With a band gap of 2.53 eV, SmSF is a semiconductor. Sm₄Se₃O₄ possesses a band gap of 1.9 eV. For Sm₂O₃, $E_g$ = 5.0 eV. The valence and conduction bands of Sm₂Ti₂O₇ are separated by approximately 3.5 eV. Sm(FeGe)₂ has no band gap: it is a metal. Another example is SmFeO₃, with a band gap of 2.06 eV. It takes around 0.7 eV to lift an electron across the band gap of Si0.046Ge0.945Sn0.009. Ba0.35Sr0.65Si2 is a semiconductor with a band gap of approximately 1.15 eV. The band gap of NbReSi is 0 eV, as it is metallic. IrSiY is a metallic conductor, and has no band gap.